BaCuSF
Bandgap: 3.2 eV

ZnF2
Bandgap: 7.0 eV

BaF2
Bandgap: 10.59 eV

BaCuTeF
Bandgap: 2.3 eV

NaF
Bandgap: 11.5 eV

LiLuF4
Bandgap: 11.0 eV

AgF2
Bandgap: 2.2 eV

SmSF
Bandgap: 2.53 eV

KBe2BO3F2
Bandgap: 8.43 eV

CsIO2F2
Bandgap: 4.5 eV